Values from experiment

[lab-measured] SiO2 (P3121, polycrystal, 295 K): Pressure derivative of the thermal diffusivity (not conductivity) of polycrystalline alpha-quartz at room temperature, from measurements up to 33 kbar; positive means that the diffusivity rises with pressure: value = 4.5 1e-4 cm2/s per kbar